Band-gap energy
- Sr(ZnSb)2: 0.27 eV
- YZn: 0 eV
- zinc ferrite: 1.9 eV
- CaMg1.42Zn0.58N2: 2.8 eV
- CsZnHoTe3: 2.12 eV
- Cd0.9482Zn0.0518Te: 1.54 eV